Some typical values of the gap are 2.11 eV for KSnAsS₅, 0.9 eV for SnSe, 0 eV for BaSn₅, 0.81 eV for Ag₂SnSe₃, 2.62 eV for Li₂MgSnSe₄ and 0 eV for Sn₄As₃.